Laboratory data

compound	elastic constant C23 (measured) [GPa]
Mg2SiO4 (Imma)	105
La2CuO4 (Cmce, orthorhombic)	99